YPd₂Si₂ is a metallic conductor, and has no band gap.

What is the band gap of PdSi? It has none, as it is a metal.

Ge0.8Si0.2 possesses a band gap of 0.86 eV.

LaRu₃Si₂ is a metal ($E_g$ = 0 eV).

Ba₃Zn₆(TeO₆)(Si₂O₇)₂ exhibits a band gap of 4.4 eV.

Another example is LiSi₂N₃, with a band gap of approximately 6.4 eV.

The band gap of PrCu₂Si₂ is 0 eV, as it is metallic.

The valence and conduction bands of OsSi₂ are separated by about 1.4 eV.

YSi is metallic, so its band gap is 0 eV.

Sr₂SiS₄ is a wide-gap material. Its band gap is around 4.35 eV.